| Material | Gap (eV) |
|---|---|
| CdIn2S4 | 2.28 |
| CdS (wurtzite) | 2.42 |
| Tl2Hg3S4 | 2.05 |
| HgS | 2.0 |
| C22H22N2O2S2 | 2.73 |
| AgZnPS4 | 2.76 |
| BaSn2S5 | 2.35 |
| Cu3YS3 | 1.78 |
| In2FeS4 | 1.38 |
| CrAg(PS3)2 | 1.32 |